Experimental results

## B4C (R-3m): change of the melting point per unit of pressure, dT/dP (negative: pressure lowers it), mean slope up to 8 GPa, uncertain by 6 K/GPa
Experimental results
value: -13 K/GPa

## CsMn(CN)3 (Fm-3m): Initial slope dTc/dp of the ferrimagnetic ordering temperature of cubic Cs2Mn[Mn(CN)6] under hydrostatic pressure (not uniaxial stress), below about 0.6 GPa; positive means Tc rises on compression
Experimental results
value: 4.22 K/GPa